{"formula": "LaIrGe3 (I4mm, 300 K)", "source": "experimental", "unit cell": "c = 10.064 Å"}
{"formula": "Na2Co3H10S3O18 (Cmc21, 298 K)", "source": "experimental", "unit cell": "a = 19.785 Å, b = 7.279 Å, c = 9.966 Å, 9.97 Å³ per atom"}
{"formula": "AlAgO2 (Pna21)", "source": "experimental", "unit cell": "a = 5.431 Å, b = 6.98 Å, c = 5.375 Å, 12.73 Å³ per atom"}
{"formula": "Ba1.8H2.6I (P-3m1, 295 K)", "source": "experimental", "unit cell": "a = 4.513 Å, c = 8.083 Å"}
{"formula": "Er0.9La0.1Cr0.8Fe0.2O3 (Pnma, orthorhombic perovskite, Pbnm setting)", "source": "experimental", "unit cell": "a = 5.257 Å, b = 5.53 Å, c = 7.563 Å"}
{"formula": "ZnWO4 (P2/c, powder, monoclinic wolframite)", "source": "experimental", "unit cell": "a = 4.684 Å, b = 5.71 Å, c = 4.922 Å"}
{"formula": "LiH5C2O2 (Pbca, 295 K)", "source": "experimental", "unit cell": "a = 5.028 Å, b = 8.043 Å, c = 16.03 Å, 8.10 Å³ per atom"}
{"formula": "H15C6N5O2 (P21/c, 123 K)", "source": "experimental", "unit cell": "8.31 Å³ per atom"}
{"formula": "SnS (Pnma, powder, 295 K)", "source": "experimental", "unit cell": "a = 11.188 Å, b = 3.977 Å, c = 4.318 Å"}
{"formula": "TbPdAl (Pnma, 295 K)", "source": "experimental", "unit cell": "a = 6.915 Å, b = 4.427 Å, c = 7.742 Å"}
{"formula": "CeGeIr (Pnma)", "source": "experimental", "unit cell": "a = 7.072 Å, b = 4.374 Å, c = 7.573 Å, 19.52 Å³ per atom"}
{"formula": "Sc2Ni21B6 (Fm-3m, 293 K)", "source": "experimental", "unit cell": "a = 10.594 Å, 10.25 Å³ per atom"}
{"formula": "BaAg (Pnma)", "source": "experimental", "unit cell": "a = 8.657 Å, b = 4.982 Å, c = 6.651 Å, 35.86 Å³ per atom"}
{"formula": "Sr3Ir4Sn13 (Pm-3n, cubic I phase (high temperature))", "source": "experimental", "unit cell": "a = 9.797 Å"}
{"formula": "Mg0.97Co0.03O (Fm-3m, doped, rocksalt, 300 K)", "source": "experimental", "unit cell": "a = 4.213 Å"}
{"formula": "Mn0.4Fe0.6NiGe (P63/mmc)", "source": "experimental", "unit cell": "a = 4.06 Å, c = 5.19 Å"}
{"formula": "Ca2CrN3 (P-1, 173 K)", "source": "experimental", "unit cell": "a = 5.556 Å, b = 5.72 Å, c = 6.328 Å"}
{"formula": "USnRh (P-62m, powder, 85 K)", "source": "experimental", "unit cell": "a = 7.358 Å, c = 3.983 Å"}
{"formula": "BaMg2Pd (Cmcm)", "source": "experimental", "unit cell": "a = 4.446 Å, b = 11.747 Å, c = 8.276 Å"}
{"formula": "TlTeF5 (Pnma)", "source": "experimental", "unit cell": "a = 16.823 Å, b = 6.222 Å, c = 4.795 Å, 17.93 Å³ per atom"}
{"formula": "LaBaNiO4 (I4/mmm, powder, tetragonal K2NiF4 type, 1.5 K)", "source": "experimental", "unit cell": "a = 3.85 Å, c = 12.737 Å"}
{"formula": "H6C2SeSCl2 (P21, 100 K)", "source": "experimental", "unit cell": "13.97 Å³ per atom"}
{"formula": "Ca3SiCl2O4 (P21/c, 298 K)", "source": "experimental", "unit cell": "16.57 Å³ per atom"}
{"formula": "ErH3(CO2)3 (R3m, powder)", "source": "experimental", "unit cell": "a = 10.358 Å, c = 3.932 Å"}